- CuSO4 (Pnma, 298.15 K): heat capacity (measured) 98.88 J/(mol K)
- Mg3(PO4)2 (P21/c, 298 K): heat capacity (measured) 213.1 J/(mol K)
- KBH4 (Fm-3m, powder, 298.15 K): heat capacity (measured) 96.06 J/(mol K)
- C (Fd-3m, 300 K): heat capacity (measured) 6.183 J/(mol K)
- MgAl2O4 (Fd-3m, 298.15 K): heat capacity (measured) 115.9 J/(mol K)
- BeF2 (P3121, 298.15 K): heat capacity (measured) 51.81 J/(mol K)
- H4NClO4 (Pnma, powder, 298.15 K): heat capacity (measured) 128.1 J/(mol K)
- CdSO4 (Pmn21, 298.15 K): heat capacity (measured) 99.6 J/(mol K)
- LiInSe2 (Pna21, 295 K): heat capacity (measured) 95.08 J/(mol K)
- C2H4N2O2 (P21/c, 298.15 K): heat capacity (measured) 99.12 J/(mol K)
- BaMn2P2 (I4/mmm, ThCr2Si2-type tetragonal, 291 K): heat capacity (measured) 122.7 J/(mol K)
- SrPd2As2 (I4/mmm, 300 K): heat capacity (measured) 124 J/(mol K)
- RuIn3 (P42/mnm, 300 K): heat capacity (measured) 100 J/(mol K)
- U (Cmcm, 298.15 K): heat capacity (measured) 27.7 J/(mol K)
- CoS1.33 (Fd-3m, 298.15 K): heat capacity (measured) 54.22 J/(mol K)
- CaNdGa3O7 (P-421m, 293 K): heat capacity (measured) 230.5 J/(mol K)
- SrZrO3 (Pnma, powder, 298.15 K): heat capacity (measured) 103.4 J/(mol K)
- NiO (Fm-3m, 300 K): heat capacity (measured) 44.06 J/(mol K)
- SiO2 (P3221, at 296 K): heat capacity (measured) 44.22 J/(mol K)
- CeS (Fm-3m, 298.15 K): heat capacity (measured) 50 J/(mol K)
- ZnS (F-43m, 298.15 K): heat capacity (measured) 45.76 J/(mol K)
- NiCl2 (R-3m, 298.15 K): heat capacity (measured) 71.7 J/(mol K)
- U(SiIr)2 (P4/nmm, 295 K): heat capacity (measured) 120 J/(mol K)
- CaMg2 (P63/mmc, polycrystal, 300 K): heat capacity (measured) 74.94 J/(mol K)
- Zn2GeO4 (R-3, 298.15 K): heat capacity (measured) 131.9 J/(mol K)
- Cs2O (R-3m, 298.15 K): heat capacity (measured) 75.99 J/(mol K)
- NbAs (I41md, Weyl semimetal phase, 300 K): heat capacity (measured) 46.08 J/(mol K)
- K2UO4 (I4/mmm, 298.15 K): heat capacity (measured) 156.5 J/(mol K)
- NaH (Fm-3m, 298.15 K): heat capacity (measured) 36.4 J/(mol K)
- MgSiO3 (Pbca, 298.15 K): heat capacity (measured) 83.1 J/(mol K)
- Er2Ge2O7 (P41212, polycrystal, 298 K): heat capacity (measured) 221.2 J/(mol K)
- CuFeS2 (I-42d, 298.15 K): heat capacity (measured) 95.8 J/(mol K)